Mg0.27Zn0.73O
Band gap: 3.92 eV

Pb2VO2(SeO3)2Cl
Band gap: 2.41 eV

Ga1.4In0.6O3
Band gap: 3.98 eV

InOOH
Band gap: 3.7 eV

LiVO3
Band gap: 3.1 eV

LiLaMgWO6
Band gap: 3.7 eV

Bi4O7
Band gap: 1.82 eV

Cs2Nb4O11
Band gap: 3.7 eV

Bi0.6Dy0.4VO4
Band gap: 2.62 eV

Bi1.5Sb0.5YO4Cl
Band gap: 2.1 eV